SrP2
Band gap: 1.3 eV

Ag7PbP3S12
Band gap: 2.09 eV

Sn3PO4F3
Band gap: 4.31 eV

osmium tetraphosphide (OsP4)
Band gap: 0.4 eV

Ca2CdP2
Band gap: 1.98 eV

ScV0.6P0.4O4
Band gap: 3.2 eV

As0.41P0.59
Band gap: 0.19 eV

LaZn3P3
Band gap: 0.4 eV

PdPAs
Band gap: 0.45 eV

cobalt triphosphide (CoP3)
Band gap: 0.43 eV